Table 8. Bandgap of some solids
Material	$E_g$ (eV)
Nb3Se4	0
Nb5Sb4	0
Nb8Cu2O21	1.65
GdNbO4	4.93